| Crystal | Band gap (eV) |
|---|---|
| Yb | 0 |
| YbNi4As2 | 0 |
| LaYbS3 | 1.6 |
| Yb(MnSb)2 | 0.4 |
| YbSe | 1.35 |
| YbAl3 | 0 |
| CeYbS3 | 1.3 |
| Cu1.97Zn0.98Ge0.09Si0.93Se4 | 2.04 |
| CsZnGdTe3 | 2.12 |
| Cu2ZnGeS4 (orthorhombic) | 2.1 |